| Crystal | E_g (eV) |
|---|---|
| HfZn2 | 0 |
| Zn0.88Mn0.12Te | 2.32 |
| Cu2ZnSn0.5Ge0.5S4 | 1.94 |
| Zn0.05Cd0.95S | 2.48 |
| ZnGaTe2 | 1.2 |
| UIr2Zn20 | 0 |